CeCo₉Si₄
Band gap: 0 eV

CeIrAl₄Si₂
Band gap: 0 eV

BaCeCuS₃
Band gap: 1.8 eV

CeIrGe₃
Band gap: 0 eV

Cs3Sb1.7Bi0.3Cl9
Band gap: 2.85 eV

Nd₃WO₆Cl₃
Band gap: 3.66 eV